MnCu₂GeSe₄ is a semiconductor. Its gap is around 1.48 eV.

The gap is 2.47 eV in Na₂In₂GeSe₆, against 2.34 eV in Eu₂MnGe₂S₆O.

For Ti0.77Ge0.23O2, the gap is 3.03 eV.

The gap of YbNi₂Ge₂ is 0 eV, as it is metallic.

Cu₆Ge₆O₁₈ is characterized by a gap of 3.47 eV.

For germanium(II) sulfide, $E_g$ = 1.65 eV.

SrGe₂O₃S₂ possesses a gap of 3.73 eV.

Going from Ag₈GeS₆ to Ag₂GeS₃, the gap rises from 1.39 eV to 1.98 eV.